Laboratory data

composition & method & value [cm-1] \\
\hline
Bi (R-3m, 295 K): Raman frequency of the host-like Bi-Bi Eg mode with 5% of the Bi replaced by Sb, at room temperature & experiment & 71.709 \\